Band gap
- Na0.35K0.65AsSe2: 2.01 eV
- CuAlGeSe₄: 2.25 eV
- CGSe (CuGaSe₂): 1.68 eV
- LiIn₂CuSe₄: 1.5 eV